Hg₃Mg₅ is a metallic conductor, and has no gap. The gap of Mg₂YVO₆ is about 2.9 eV. The gap is 1.9 eV in MgB₇, against 1.8 eV in MgSrSnSe₄.